Researchers measured Li2CuO2 (Immm, roughly, at 5 K, by inelastic neutron scattering, on a single crystal) and found that its highest magnon energy is 40 meV.
Researchers measured MnPS3 (C2/m, at 1.8 K, by inelastic neutron scattering, on a single crystal) and found that its highest magnon energy is 11.55 meV.